| Crystal | Eg (eV) |
|---|---|
| Tl2SiS3 | 2.6 |
| PtTl2 | 0 |
| CsTl0.84Cl3 | 2.5 |
| Tl2Te3 | 0.7 |